NaCdCo2F7 (Fd-3m, powder, cubic pyrochlore, Na/Cd disordered on 16d, 300 K) | experimental | unit cell a = 10.364 Å
Zn2NCl (Pna21, 293 K) | experimental | unit cell a = 6.137 Å, b = 7.394 Å, c = 5.94 Å
Mn3Ge2H12S7N4 (Pbcn, 293 K) | experimental | unit cell a = 9.107 Å, b = 13.923 Å, c = 12.75 Å, 14.43 Å³ per atom
Ni2ScSbO6 (R3, powder, 300 K) | experimental | unit cell a = 5.169 Å, c = 14.014 Å
K2OsCl4O2 (I4/mmm) | experimental | unit cell a = 6.991 Å, c = 8.752 Å, 23.76 Å³ per atom
NaH3CN4O (Pmma) | experimental | unit cell a = 6.4 Å, b = 5.837 Å, c = 5.608 Å
Sn3N4 (Fd-3m, powder) | experimental | unit cell a = 9.014 Å
Pd0.96Te1.01As0.03 (P63/mmc) | experimental | unit cell a = 4.122 Å, c = 5.647 Å
SrP3 (C2/m) | experimental | unit cell a = 9.199 Å
YbFe2O4 (R-3m) | experimental | unit cell c = 25.05 Å
Ag0.757Cd0.243 (Fm-3m, 303 K) | experimental | unit cell a = 4.14 Å
Tl3AsSe3 (R3m) | experimental | unit cell a = 9.87 Å, c = 7.094 Å
DyCuSeO (P4/nmm) | experimental | unit cell a = 3.896 Å
H3C3S2NO (P21/c, 173 K) | experimental | unit cell 13.11 Å³ per atom
La3AgSnSe7 (P63) | experimental | unit cell a = 10.805 Å, c = 6.245 Å
C21H21Br4N3O6Zn2 (R3, 293 K) | experimental | unit cell a = 13.359 Å, c = 30.518 Å, 13.79 Å³ per atom
CeCu2Si0.802Ge1.198 (I4/mmm, 27 K) | experimental | unit cell a = 4.106 Å, c = 10.01 Å
Mn3As2O8 (P21/c, 296 K) | experimental | unit cell 13.09 Å³ per atom
La2NiPtO6 (P21/c, powder) | experimental | unit cell a = 5.574 Å, b = 5.63 Å
BaSbSe2F (P-1, 293 K) | experimental | unit cell a = 6.194 Å, b = 6.332 Å, c = 13.804 Å
GdNi5 (P6/mmm) | experimental | unit cell c = 3.968 Å
CsCrH8N2O8 (I-42m, 173 K) | experimental | unit cell a = 7.039 Å, c = 8.175 Å, 10.12 Å³ per atom
TbVSe2O8 (P21/m, 293 K) | experimental | unit cell 13.14 Å³ per atom
Pb2Pd(SeO3)2Cl2 (P21/c, 293 K) | experimental | unit cell a = 8.378 Å, b = 5.255 Å, c = 13.157 Å
CeCuGe (P63/mmc) | experimental | unit cell a = 4.311 Å, c = 7.933 Å, 21.28 Å³ per atom
KLaSe2 (R-3m, 300 K) | experimental | unit cell c = 22.785 Å
Nb3CoS6 (P6322) | experimental | unit cell a = 5.76 Å, c = 11.86 Å
NbTeSe (P-3m1) | experimental | unit cell a = 3.56 Å, c = 6.52 Å
Sm2O3 (C2/m) | experimental | unit cell 14.97 Å³ per atom
AlHO2 (Pnma) | experimental | unit cell c = 4.401 Å
Na2Ni2TeO6 (P63/mcm, powder, hexagonal P2-type honeycomb layered, 300 K) | experimental | unit cell a = 5.202 Å, c = 11.138 Å
NdS (Fm-3m) | experimental | unit cell a = 5.681 Å, 22.92 Å³ per atom